P (black) is characterized by a band gap of approximately 0.3 eV. AgAlP₂Se₆ has a band gap of around 2.42 eV. CeZn₃P₃ is a narrow-gap material with a band gap of 0.37 eV. YOs₄P₁₂ is a metal, with no band gap.